CdS (F-43m, nanostructure): Approximate pressure at which zinc-blende CdS nanoparticles transform to the rock-salt structure on compression (large hysteresis; much higher than in bulk CdS) by measurement -> value 6 GPa
Na2S (Fm-3m, powder): Approximate pressure at which Na2S (Fm-3m at ambient pressure) transforms from its anticotunnite phase (Pnma) to the hexagonal Ni2In-type phase (P63/mmc) on compression at room temperature; P63/mmc is the phase on the high-pressure side by measurement -> value 16 GPa
CuBr (F-43m): Measured bulk modulus B = -V dP/dV of zinc-blende CuBr, its resistance to volume loss under hydrostatic compression by measurement -> value 36.6 GPa
Mg0.9Fe0.1SiO3 (Pnma, powder, orthorhombic perovskite, 300 K): onset of high-spin to low-spin transition of B-site Fe3+ (range 13-24 GPa) by measurement -> value 13 GPa
BaMg(CO3)2 (R-3c, 295 K): Zero-pressure isothermal bulk modulus K0 = -V dP/dV from the cell volume under hydrostatic pressure, R-3c phase at room temperature below 2.32 GPa, fitted with dK/dP = 2.0; uncertainty 2.3 GPa by measurement -> value 66.2 GPa
Br (Cmce, polycrystal): Pressure above which compressed bromine (Cmce at low pressure, then Immm) is wholly in the monatomic I4/mmm phase: end of the Immm and I4/mmm coexistence range on compression; uncertainty 10 GPa by measurement -> value 163 GPa
ZnTe (P3121, cinnabar to Cmcm, 300 K): onset of cinnabar to Cmcm transition on compression by measurement -> value 11 GPa
Fe2GeO4 (Fd-3m): Pressure at which the crystal's colour turns from brown-orange to reddish on compression (opaque black by 30.2 GPa), ascribed to a change of the band gap and possibly a tetragonal distortion; the gap itself was not measured by measurement -> value 22.7 GPa